Table 6. Band-gap energy of some solids
Material	E_g (eV)
HfAl3	0
AlRu	0
CeAl2	0
Al2Ag2Bi2S3Cl8	2.2
BaAlGe	0
Cu1.1Al0.9Se1.9	2.61